Measured properties

[measured] CeIn5Rh (P4/mmm): Approximate sample-averaged Ce moment of the incommensurate (1/2, 1/2, 0.298) antiferromagnetic component, one of two coexisting orders, with 30% of Rh replaced by Co: value = 0.4 muB per Ce
[measured] CeIn5Rh (P4/mmm, 1.5 K): Volume-averaged Ce moment at 1.5 K of the incommensurate (1/2, 1/2, 0.416) antiferromagnetic component, one of two coexisting orders, with 70% of Rh replaced by Co: value = 0.27 muB per Ce